AgGaS2 (E_g = 2.7 eV) is a semiconductor.

AgBi has no band gap: it is a metal.

Take the band gap of Ag2SO4 to be 3.86 eV.

AgGaSiSe4 is a semiconductor whose band gap is 2.63 eV.